Band gap
- Be0.6Zn0.4O: 5.01 eV
- calcium diphosphate: 8.3 eV
- Ca2InSbO6: 4.5 eV
- K0.3MoO3: 0.15 eV
- Sb2PbO6: 3.54 eV
- thallium(III) oxide (Tl2O3): 1.4 eV